Ba0.6Sr0.4TiO3
Gap: 3.1 eV

Ba2As2S4.8Se0.2
Gap: 1.92 eV

Ba1.724H2.447Cl
Gap: 3.1 eV

Ba2Cd(BO2)6
Gap: 4.59 eV

BaCdGeSe4
Gap: 1.77 eV

BaMn2Sb2
Gap: 0.41 eV

Ba2Si5N8
Gap: 4.43 eV

Ba1.8H2.6I
Gap: 3.1 eV

BaCu13
Gap: 0 eV

Ba2ThS6
Gap: 2.46 eV